Ni3Sn4
Bandgap: 0 eV

Tl2Sn2S5
Bandgap: 1.17 eV

Tl2Sn(AsSe3)2
Bandgap: 1.08 eV

ZnSnO3
Bandgap: 3.5 eV

PdSn2
Bandgap: 0 eV

Nb3Sn2
Bandgap: 0 eV

SrSnO3
Bandgap: 4.16 eV

SnS1.2Se0.8
Bandgap: 1.71 eV

TaIrSn
Bandgap: 2.4 eV

TlSn2I5
Bandgap: 2.14 eV